Measured properties

Cu (Fm-3m): Enthalpy of mixing of the disordered fcc Cu-Pt solid solution with 50 at.% Pt, per atom of alloy, from pure solid Cu and Pt (negative is exothermic) | measured | value -0.1149 eV/atom
Cu (Fm-3m, 1350 K): Mixing enthalpy of disordered fcc Cu with 20 at.% Pd at 1350 K, per atom of alloy, relative to pure solid Cu and Pd (negative is exothermic) | measured | value -0.07935 eV/atom